Values from experiment

[experimental] C10H16Cl4N6Pd (P-1, 110 K): unit cell = 11.10 Å³ per atom
[experimental] Ag2SeO4 (Fddd): unit cell = a = 6.053 Å, b = 10.39 Å, c = 13 Å, 14.60 Å³ per atom
[experimental] FeSeCl7 (P1): unit cell = a = 6.385 Å, b = 8.242 Å, c = 9.83 Å
[experimental] VNi3 (I4/mmm): unit cell = a = 3.522 Å, c = 7.184 Å, 11.14 Å³ per atom
[experimental] NaZn13 (Fm-3c): unit cell = a = 12.284 Å, 16.55 Å³ per atom
[experimental] LiPrGe2 (Pnma, 200 K): unit cell = a = 7.785 Å, b = 3.951 Å, c = 10.687 Å, 20.54 Å³ per atom
[experimental] AsH4NO2 (P21/c, 293 K): unit cell = 9.80 Å³ per atom
[experimental] Mn3Si (Fm-3m, powder, cubic AlFe3-type, 300 K): unit cell = a = 5.72 Å
[experimental] KV5CoH16O22 (P-1, 298 K): unit cell = 9.88 Å³ per atom
[experimental] K3NaNp4H4S4O26 (C2/c, 293 K): unit cell = 13.79 Å³ per atom
[experimental] Rb2ThSi6O15 (P-1, 293 K): unit cell = 15.46 Å³ per atom
[experimental] Ce0.95Nd0.05O1.975 (Fm-3m, 293 K): unit cell = a = 5.423 Å
[experimental] Ag8GeS6 (Pna21, powder, 298 K): unit cell = a = 15.147 Å, b = 7.47 Å, c = 10.585 Å
[experimental] UO (Fm-3m): unit cell = a = 4.92 Å, 14.89 Å³ per atom
[experimental] Np3S5 (Pnma, 100 K): unit cell = a = 11.743 Å, b = 8.048 Å, c = 7.411 Å, 21.89 Å³ per atom
[experimental] AuSn4 (Aea2, orthorhombic layered, Aba2, 300 K): unit cell = c = 11.666 Å
[experimental] MnAgPO4 (P-1): unit cell = c = 9.671 Å
[experimental] Nb6Ti (Im-3m): unit cell = a = 3.306 Å
[experimental] Ti1.04Zn1.92O4 (Fd-3m): unit cell = a = 8.472 Å
[experimental] Bi0.5Sb1.5Te3 (R-3m): unit cell = a = 4.297 Å, c = 30.488 Å
[experimental] TaSe3 (P21/m, 295 K): unit cell = a = 9.834 Å, c = 10.421 Å
[experimental] C5H3N11 (P21/c, 150 K): unit cell = 11.71 Å³ per atom
[experimental] LiAl2Ir (Fm-3m): unit cell = a = 6.006 Å, 13.54 Å³ per atom
[experimental] Nb0.3Ta0.7Se2 (P63/mmc): unit cell = a = 3.436 Å, c = 12.72 Å
[experimental] HoGa1.12Si0.88 (I41/amd, 120 K): unit cell = c = 14.247 Å
[experimental] NaCuUSe3 (Cmcm): unit cell = a = 4.048 Å, b = 13.407 Å, c = 10.601 Å
[experimental] Rb2ZnH12Se2O14 (P21/c, 293 K): unit cell = 11.69 Å³ per atom
[experimental] Zn3Ta2O8 (C2/c): unit cell = a = 9.499 Å, b = 8.411 Å, c = 8.881 Å
[experimental] CaGe0.85Si0.15O3 (P-1): unit cell = a = 8.076 Å, b = 7.494 Å, c = 7.232 Å
[experimental] La0.35Li0.35Sr0.3TiO3 (Pm-3m): unit cell = a = 3.886 Å
[experimental] SiH2CCl2 (P-1, 293 K): unit cell = 17.37 Å³ per atom
[experimental] Fe1.8054Ti0.1946O3 (R-3c): unit cell = a = 5.043 Å, c = 13.797 Å